What is the band gap of HfNi2Sn? It has none, as it is a metal.

Hafnium(III) nitride has a band gap of 0 eV. It is a metal.

HfZn2 is a metal ($E_g$ = 0 eV).

NdHfO2N has a band gap of 3.4 eV.

$E_g$(CsHf0.5W1.5O6) = 3.5 eV.

Hf2Ge is a metal, with no band gap.

HfRh has no band gap: it is a metal.

Take the band gap of KHfCuSe3 to be 1.3 eV.

Another example is HfS0.51Se1.49, with a band gap of 1.35 eV.

For lead hafnium oxide, the band gap is about 3.4 eV.